Table 9. Band gap of some solids
Material	$E_g$ (eV)
InI₃ (P21/c)	2.71
CuInGeSe₄	1.26
CuInS1.2Se0.8	1.16
Tl0.8In0.8Sn0.2Se2	1.79
Ce₃PdIn₁₁	0
Sr₂InSbO₆	4.2
BaIn₂O₄	2.8
Ba₄In₈Sb₁₆	0.1
In1.2Ga0.8HgSe4	1.79
SnIn₄S₈	2.0